Reported measurements

## Rh (Fm-3m, polycrystal): Critical Rh atomic fraction of the fcc Rh-Ni solid solution, at which the Curie temperature falls to zero: alloys with more Rh (less than 62.5% of the Rh replaced by Ni) have no ordered moment, and those with less Rh are ferromagnetic
Lab-measured results
value: 0.375 atomic fraction of Rh